Bandgap
- Cu₂GeSe₃: 0.78 eV
- CuInSnSe₄: 0.71 eV
- AgMo₆Se₈: 0 eV
- SeTh: 0 eV
- CuAuSe₄: 0.52 eV
- Cs₂SnP₂Se₆: 2.06 eV
- GaTe0.6Se0.4: 1.78 eV
- In0.4Ga1.6HgSe4: 1.99 eV
- RbH₃(SeO₃)₂: 4.84 eV
- Cs₆Sn₂Se₄(PSe₅)₂: 2.09 eV